The forbidden gap is 1.02 eV for hafnium triselenide, 1.2 eV for Gd1.05Sc0.95Se3, 2.66 eV for Zn0.97Cd0.03Se, 1.88 eV for BaZnSnSe₄, 0.6 eV for gold monoselenide (AuSe), 0.11 eV for Pb0.83Sn0.17Se, 1.59 eV for Cu₆GeWSe₈, 2.38 eV for Zn0.51Mn0.49Ga2Se4, 1.99 eV for ZnCd₂Se₃ and 2.62 eV for Cu₂BaSiSe₄.